Some typical values of the band gap are 3.4 eV for germanium disulphide (GeS2) and 3.27 eV for Cs2HgGe3S8.